Experimental results

## CaMnO3 (Pnma)
Experimental results
Néel temperature: 122 K

## Cu2FeGeS4 (I-42m, of the Fe moments, though another report gives 17 K, for Fe)
Experimental results
Néel temperature: 12 K

## DyNiSb (F-43m, of the Dy moments, by magnetic susceptibility, on a polycrystal, for Dy)
Experimental results
Néel temperature: 3.1 K

## Gd(MnGe)2 (I4/mmm, of the Mn moments, becoming ferrimagnetic below 96 K, by magnetic susceptibility, on a polycrystal, for Mn)
Experimental results
Néel temperature: 365 K